Some typical values of the band gap are 3.27 eV for Cs2HgGe3S8, 3.4 eV for germanium disulphide (GeS2), 0.75 eV for Mg2Ge0.4Si0.6 and 2.0 eV for magnesium germanium diphosphide (MgGeP2).